Experimental results

Experiments find that DyNiIn (P-62m, polycrystal) has a unit cell of a = 7.448 Å, c = 3.781 Å. Experiment gives LuRh (Pm-3m) a unit cell of a = 3.334 Å, 18.53 Å³ per atom. Experiment gives Tm6FeSb2 (P-62m) a unit cell of a = 7.997 Å, c = 4.114 Å. Experiment gives CeNi1.712As2 (I4/mmm) a unit cell of a = 4.081 Å, c = 9.884 Å.